PrOs₄P₁₂ is metallic, so its band gap is 0 eV.

E_g(LiMgP) = 2.43 eV.

Mn₂P is metallic, so its band gap is 0 eV.

Ga0.51In0.49P possesses a band gap of 1.9 eV.

Cs₅P₅Se₁₂ is a semiconductor with a band gap of 2.17 eV.

For SiP, E_g = 1.71 eV.